| Material | Energy gap (eV) |
|---|---|
| Na2In2GeS6 | 3.17 |
| thallium bismuth disulfide | 0.4 |
| SnS0.4Se1.6 | 1.41 |
| hafnium disulfide (HfS2) | 1.96 |